Table 2. Band gap of some solids
Material	$E_g$ (eV)
Cu0.11Li0.89GaO2	3.0
CuGaS1.5Se0.5	2.29